Some typical values of the band gap are 0 eV for LaNi5, 3.3 eV for LaI3, 0 eV for LaCu2Si2, 3.8 eV for La2Ti2O7, 1.75 eV for La3Se4Cl and 0 eV for La3Sn5.